HfB2 has a band gap of 0 eV. It is a metal.

CaB6 (Eg = 1.0 eV) is a semiconductor.

Eg(B12As2) = 3.47 eV.

LiBO2 is an insulator with a band gap of about 7.56 eV.